The conduction band of K₃Cu₃Th₂S₇ lies 2.49 eV above its valence band.

LiCu₃TiSe₄ has a 1.86 eV bandgap.